The gap of Si4P4Ru is around 1.9 eV.

SmFe4P12 is metallic, so its gap is 0 eV.

$E_g$(Rb2AgPS4) = 2.6 eV.

$E_g$(GaPO4) = 7.1 eV.

How wide is the gap in As0.41P0.59? It's around 0.19 eV.

Ca5(PO4)2(SiO4) is an insulator. Its gap is approximately 5.16 eV.